| Crystal | Band gap (eV) |
|---|---|
| Eu4O4Se3 | 1.26 |
| Mg3(VO4)2 | 3.85 |
| lithium nickel phosphate | 5.1 |
| Pb0.67La0.22TiO3 | 3.26 |